Ge0.8Si0.2 is characterized by a bandgap of about 0.86 eV. Cu0.59Ga0.575Ge0.42S2 is characterized by a bandgap of around 2.41 eV.